| Compound | E_g (eV) |
|---|---|
| Cs3Bi1.2Sb0.8Br9 | 2.47 |
| potassium tetrabromopalladate(II) | 1.82 |
| Pb₃Se₂Br₂ | 1.48 |
| Cs₂AgBr₂I | 3.53 |